Table 4. Band gap of some solids
Material	E_g (eV)
magnesium titanate (MgTiO3)	3.7
magnesium fluoride	12.2
barium magnesium fluoride (BaMgF4)	9.5
magnesium cobalt hydride	2.0
magnesium dibromide	8.2
magnesium germanium phosphide (MgGeP2)	2.0
CeMg2	0
MgSrSnSe4	1.8
magnesium tin nitride	2.3
magnesium germanide (Mg2Ge)	0.54